Laboratory data

- BiC6N3H6Cl4 (P-1, 200 K): unit cell (experimental) 15.19 Å³ per atom
- CaBiClO2 (P21/m, powder): unit cell (experimental) a = 7.731 Å, b = 4.123 Å, c = 6.398 Å
- Sm3Pt4Ge6 (Pnma, polycrystal): unit cell (experimental) a = 25.986 Å, b = 4.362 Å, c = 8.761 Å
- BaTi0.96Sn0.04O3 (R3m, 173 K): unit cell (experimental) a = 5.667 Å, c = 6.958 Å
- Cd0.68Zn0.32Te (F-43m): unit cell (experimental) a = 6.359 Å
- RbSbSO4F2 (Pna21): unit cell (experimental) a = 9.601 Å, b = 11.51 Å, c = 5.202 Å, 15.97 Å³ per atom
- HgIn2S4 (Fd-3m): unit cell (experimental) a = 10.812 Å
- Fe3Pd2 (P4/mmm): unit cell (experimental) c = 3.69 Å
- Fe2.85O4 (Fd-3m): unit cell (experimental) a = 8.385 Å
- Be4B (P4/nmm): unit cell (experimental) a = 3.369 Å, c = 7.05 Å, 8.00 Å³ per atom
- YbFeGe (C2/m): unit cell (experimental) a = 10.607 Å, b = 3.904 Å, c = 6.715 Å
- BaNb2O6 (P21/c): unit cell (experimental) 13.86 Å³ per atom
- Cs3BP2 (C2/c): unit cell (experimental) a = 9.834 Å, b = 9.674 Å, c = 9.859 Å
- K2V3O8 (P4bm, fresnoite, 300 K): unit cell (experimental) a = 8.87 Å, c = 5.215 Å
- Tm2O3 (Ia-3, powder, 298 K): unit cell (experimental) a = 10.485 Å
- C15H9N2 (P-1, 295 K): unit cell (experimental) 10.63 Å³ per atom